BaCu3GaS4's gap is around 2.2 eV.

Nb2SC is a metallic conductor, and has no gap.

For LaFS0.25Se0.75, E_g = 2.28 eV.

For calcium monosulfide (CaS), E_g = 4.4 eV.